Laboratory data

Hf2Rh (Fd-3m, 295 K): Nuclear quadrupole interaction frequency omega_Q (magnitude, proportional to the local electric field gradient) at trace 181Ta impurity atoms in Hf2Rh at room temperature, for the higher-frequency of the measured Ta environments by measurement -> value 239 Mrad/s
In7Pd3 (Im-3m, polycrystal, 823 K): Fundamental nuclear quadrupole frequency (magnitude; it measures the local, axially symmetric electric field gradient) at trace 111Cd atoms substituting on the In(3) site of In7Pd3, the site with 3 atoms per formula unit (12d), at 550 °C by measurement -> value 246.8 Mrad/s